Reported measurements

Experiment gives TbNi3Ga2 (P6/mmm) a unit cell of a = 8.714 Å, c = 4.124 Å.
Experiment gives Cs3TlF6 (I4/mmm) a unit cell of a = 6.79 Å, c = 9.64 Å, 22.22 Å³ per atom.
Experiments find that NaTaGeO5 (C2/c) has a unit cell of 12.84 Å³ per atom.
Experiments find that Ca2Co2O5 (Pbcm, 100 K) has a unit cell of a = 5.304 Å, b = 10.988 Å, c = 14.752 Å, 11.94 Å³ per atom.
Experiments find that Sr2FeCoO6 (I4/m, powder, tetragonal double perovskite, Fe/Co disordered, 12 K) has a unit cell of a = 5.436 Å, c = 7.701 Å.
Experiment gives GdNi3 (R-3m) a unit cell of a = 4.99 Å, c = 24.54 Å, 14.70 Å³ per atom.
Experiment gives Tm2Ni12P7 (P-6) a unit cell of a = 9.058 Å, c = 3.664 Å.
Experiments find that In0.832Pd0.856Au0.312 (Pm-3m) has a unit cell of a = 3.242 Å.
Experiment gives NdFeO3 (Pnma, polycrystal, 295 K) a unit cell of c = 5.444 Å.
Experiments find that CaAgP (P-62m, powder, hexagonal ordered-Fe2P type, 300 K) has a unit cell of a = 7.043 Å, c = 4.161 Å.
Experiments find that C10IOF4 (P21/c, 100 K) has a unit cell of 13.07 Å³ per atom.
Experiment gives BiPO4 (P21/c, powder, 300 K) a unit cell of b = 6.941 Å.
Experiment gives Pr3Fe5O12 (Ia-3d, 293 K) a unit cell of a = 12.669 Å, 12.71 Å³ per atom.
Experiments find that ZnP4H32C4N2O20 (P-1, 173 K) has a unit cell of 8.72 Å³ per atom.
Experiments find that Pr11Ni4In9 (Cmmm, polycrystal) has a unit cell of a = 14.791 Å.
Experiments find that HgI2O6 (P21) has a unit cell of 15.72 Å³ per atom.
Experiment gives C9H10 (P-1, 291 K) a unit cell of 9.22 Å³ per atom.
Experiment gives EuFe2P2 (I4/mmm, powder, tetragonal ThCr2Si2 type, 300 K) a unit cell of a = 3.815 Å, c = 11.24 Å.
Experiments find that ZrO2 (P42/nmc, nanostructure, 295 K) has a unit cell of a = 3.6 Å, c = 5.167 Å.
Experiments find that LiVGe2O6 (P21/c) has a unit cell of 11.04 Å³ per atom.
Experiments find that TbZnB5O10 (P21/c) has a unit cell of 9.00 Å³ per atom.
Experiment gives Fe1.3Al0.6Ga0.1 (Pm-3m, 295 K) a unit cell of a = 2.897 Å.
Experiment gives CaNdAlO4 (I4/mmm) a unit cell of a = 3.685 Å.
Experiment gives CuNiPdPt (Fm-3m) a unit cell of a = 3.76 Å.